Experimental results

HfSe2 (P-3m1): Hydrostatic pressure coefficient dEg/dP of the indirect band gap of bulk 1T-HfSe2; negative means the gap narrows under compression. One-figure value from the abstract of a diamond-anvil optical absorption study accompanied by DFT | experimental | value -0.1 eV/GPa
TaCu3Se4 (P-43m, powder): Pressure coefficient of the optical band gap (indirect, 2.43 eV at ambient pressure) from 0 to 5.5 GPa in a diamond anvil cell. This is all-round compression, not uniaxial stress along [111]; negative means the gap narrows as pressure rises | experimental | value -0.032 eV/GPa